Experimental results

[measured] UIN (P4/nmm): unit cell = c = 9.206 Å
[measured] Co21.87Ga1.13B6 (Fm-3m): unit cell = a = 10.484 Å
[measured] NaTiSi2O6 (C2/c, 215 K): unit cell = 10.93 Å³ per atom
[measured] Gd4CdPd (F-43m, powder): unit cell = a = 13.821 Å
[measured] NbNiP2 (Pnma): unit cell = a = 5.415 Å, b = 3.348 Å, c = 12.162 Å, 13.78 Å³ per atom
[measured] Sn0.884Pd2.804Ag0.312 (Pm-3m): unit cell = a = 3.98 Å
[measured] Hg3SO6 (P3121): unit cell = a = 7.043 Å, c = 10.017 Å
[measured] Ho2MnCoO6 (P21/c, powder, 295 K): unit cell = b = 5.568 Å